For SrCsFe4As4, the band gap is zero.

For Sr3.00N0.92O0.060Sb1.00, the band gap is about 1.15 eV.

Another example is strontium tin oxide, with a band gap of around 4.16 eV.

For Au5Sn, the band gap is zero.

YbZnSn has a band gap of 0 eV. It is a metal.

How wide is the band gap in sodium stannate? It's approximately 4.2 eV.